Experiment gives NaCl (Fm-3m, load 1.96 N) a Knoop hardness of 0.149 GPa. Experiments find that Ca3TaGa3Si2O14 (P321, (01-10) face, load 0.49 N) has a Knoop hardness of 6.91 GPa. Experiments find that GaSb (F-43m) has a Knoop hardness of 4.5 GPa. Experiment gives AlNi (Pm-3m, (100) face) a Knoop hardness of 2.14 GPa. Experiment gives BAs (F-43m) a Knoop hardness of 19 GPa. Experiment gives TlBr (Pm-3m, load 4.9 N) a Knoop hardness of 0.117 GPa. Experiments find that ZnTe (F-43m) has a Knoop hardness of 1 GPa. Experiment gives RuO2 (Pa-3) a Knoop hardness of 19 GPa.